Ba₂Ca(BO₂)₆ has an energy gap of about 6.97 eV. B₁₂As₂ (Eg = 3.47 eV) is a wide-gap material. ZrB is a metal (Eg = 0 eV). What is the energy gap of B₁₂Y? It has none, as it is a metal. NaB₃P₂S₁₀ has an energy gap of approximately 3.42 eV. For Sr₃B₆Rh₈, the energy gap is zero.